NaK₃Sn₃Se₈ possesses a forbidden gap of about 2.2 eV.

K₂PtI₆ has a forbidden gap of 1.36 eV.

KZn₂BO₃Cl₂ possesses a forbidden gap of 6.39 eV.

The forbidden gap of SrIr₂ is 0 eV, as it is metallic.